Table 1. Band gap of some solids
Material	E_g (eV)
CuGaSe₂	1.68
CsCu₅Se₃	1.4
BaCeCuS₃	1.8
CuSSe	0
Cu₂CdSiS₄	2.45
LiVCuO₄	2.15